| Crystal | Eg (eV) |
|---|---|
| Zn2In2S5 | 2.62 |
| Tl0.8In0.8Sn0.2Se2 | 1.79 |